E_g(SmInO3) = 4.12 eV.

Samarium oxychloride (SmOCl) exhibits a band gap of approximately 4.74 eV.

(K3I)SmB12(GaS4)3's band gap is approximately 2.35 eV.

Samarium metal is metallic, so its band gap is 0 eV.

How wide is the band gap in samarium monotelluride? It's 0.63 eV.

LaIr2Si2 is a metal (E_g = 0 eV).